LaFS0.51Se0.49 is a semiconductor whose band gap is around 2.35 eV. La2CuSbS5 is a semiconductor whose band gap is approximately 2.06 eV. Sr0.95La0.05TiO3 has a 3.02 eV band gap. The conduction band of LaFS0.25Se0.75 lies approximately 2.28 eV above its valence band.